{"formula": "PbS (Fm-3m, polycrystal): Approximate melting temperature of rock-salt PbS under a pressure of about 25 kbar, where the melting curve flattens just below the 26 kbar transition to the orthorhombic phase (the temperature itself, not a shift; up from 1115 °C at 1 atm)", "source": "lab-measured", "value [degC]": 1315}